The valence and conduction bands of Cs2SnI0.43Cl5.57 are separated by 3.32 eV. How wide is the band gap in Cs3(Sb0.43Bi0.57)2Br9? It's 2.11 eV. Tetracesium lead hexabromide is a wide-gap material with a band gap of 3.9 eV. Consider CsTaN2, which has a band gap of 2.2 eV.